V2O3
Band gap: 0.6 eV

Sr2SnO4
Band gap: 4.6 eV

Pb3O4
Band gap: 2.14 eV

Ti0.997V0.003O2
Band gap: 3.16 eV